| Material | Gap (eV) |
|---|---|
| FeNiSb₆ | 0.16 |
| La₇Ni₃ | 0 |
| CsNiI₃ | 1.47 |
| NiAl₂O₄ | 3.34 |